Co2Ge is a metallic conductor, and has no band gap. Li2CoSnS4 has a 2.42 eV band gap. What is the band gap of CoPS? It is around 0.4 eV. Consider Ba2CoWO6, which has a band gap of 2.46 eV.